Er2Ti2O7 (Fd-3m, fitted above 30 K, by magnetic susceptibility, on a single crystal) by measurement -> effective paramagnetic moment 9.6 μB
GdRh3C (Pm-3m, from a Curie–Weiss fit, on a polycrystal) by measurement -> effective paramagnetic moment 7.9 μB
ErAl2Ge2 (P-3m1, in the basal plane, from a modified Curie–Weiss fit, on a single crystal) by measurement -> effective paramagnetic moment 9.7 μB
GdZn (Pm-3m, from a Curie–Weiss fit, on a polycrystal) by measurement -> effective paramagnetic moment 7.8 μB